Bandgap
- UCuSn: 0 eV
- CsSn0.66Ge0.34Br3: 1.9 eV
- TlGaSnSe₄: 1.95 eV
- UCu₂Sn: 0 eV
- ditin trisulfide (Sn₂S₃): 1.1 eV
- zinc tin antimonide: 0.4 eV